RuSiTa is metallic, so its energy gap is 0 eV.

Take the energy gap of PbTa2V2O11 to be about 2.24 eV.

Ta2Se is a metal, with no energy gap.

Tantalum trisulphide (TaS3) has a 0.14 eV energy gap.

What is the energy gap of tantalum disilicide (TaSi2)? It has none, as it is a metal.

Take the energy gap of strontium yttrium tantalate (Sr2YTaO6) to be 4.7 eV.